| Crystal | E_g (eV) |
|---|---|
| BaHgSe2 | 1.56 |
| Ba3GeO | 0.58 |
| Cu2BaSnSe3S | 1.55 |
| BaZn2As2 | 0.23 |